Values from experiment

Ba3MoNbO8.5 (R-3m, powder, hybrid 9R perovskite-palmierite, 300 K) by measurement -> bulk modulus 50 GPa
Eu2O3 (Ia-3, powder) by measurement -> bulk modulus 115 GPa
Cd2SiO4 (Fddd, 298 K) by measurement -> bulk modulus 119.2 GPa
AlH3 (R-3c, powder) by measurement -> bulk modulus 40 GPa
NaBr (Fm-3m, 4.2 K) by measurement -> bulk modulus 22.6 GPa
SmMnO3 (Pnma, powder, orthorhombic perovskite, 300 K) by measurement -> bulk modulus 149 GPa
BaF2 (Fm-3m, 298 K) by measurement -> bulk modulus 58.06 GPa
Ta2NiSe5 (C2/c, powder, low-pressure C-centred phase (below 3 GPa), 300 K) by measurement -> bulk modulus 44 GPa
DyVO4 (I41/a, powder) by measurement -> bulk modulus 153 GPa
Mg(HO)2 (P-3m1) by measurement -> bulk modulus 46 GPa
Fe5Si3 (P63/mcm) by measurement -> bulk modulus 172 GPa
Y2Ti2O7 (Fd-3m) by measurement -> bulk modulus 170.7 GPa
Mn3Al2(SiO4)3 (Ia-3d) by measurement -> bulk modulus 177.6 GPa
Ti3Nb2 (Im-3m) by measurement -> bulk modulus 127 GPa
Y2O3 (C2/m, powder) by measurement -> bulk modulus 159 GPa
PrO2 (Fm-3m, powder) by measurement -> bulk modulus 187 GPa
TaV2 (Im-3m, 295 K) by measurement -> bulk modulus 171.8 GPa
ZnTe (F-43m, powder, zinc blende (ZnTe-I)) by measurement -> bulk modulus 50.6 GPa
Ti2AlC (P63/mmc, polycrystal) by measurement -> bulk modulus 144 GPa
ZnTe (F-43m, powder, zincblende) by measurement -> bulk modulus 52 GPa
Eu2ZnSb2 (P63/mmc, polycrystal) by measurement -> bulk modulus 42 GPa
ZrO2 (P21/c) by measurement -> bulk modulus 187 GPa
VFe (Pm-3m) by measurement -> bulk modulus 176 GPa
LaCoO3 (R-3c, powder, 290 K) by measurement -> bulk modulus 135 GPa